Al₂Ru
Forbidden gap: 0.3 eV

RuSi0.5Ge0.5
Forbidden gap: 0.2 eV

NbRu₃
Forbidden gap: 0 eV

RuS1.90
Forbidden gap: 1.25 eV

LaRuSn₃
Forbidden gap: 0 eV

Cu0.665Ga0.635Ge0.36S2
Forbidden gap: 2.28 eV

zinc disulfide (ZnS₂)
Forbidden gap: 2.7 eV

BaHf0.057Zr0.943S3
Forbidden gap: 1.87 eV

thallium antimony sulfide
Forbidden gap: 1.56 eV

cerium fluorosulfide (CeSF)
Forbidden gap: 2.08 eV